{"formula": "Li2ZnCl4 (Pnma)", "source": "measured", "unit cell": "a = 12.776 Å, b = 7.418 Å, c = 6.111 Å, 20.68 Å³ per atom"}